Table 2. Bandgap of some solids
Material	Eg (eV)
trizinc diphosphide (Zn3P2)	1.5
LaZn3P3	0.4
Cu2ZnSiTe4	1.47
Cu1.85Zn0.66Cd0.44SnS4.1	1.41